For Ce4Sb3, the energy gap is zero. CeCuAl3 is a metallic conductor, and has no energy gap. CeC2 is metallic, so its energy gap is 0 eV. The energy gap of Ce2RhIn8 is 0 eV, as it is metallic. The conduction band of CeSbSe2O lies about 0.6 eV above its valence band. CeRh3 is a metal, with no energy gap.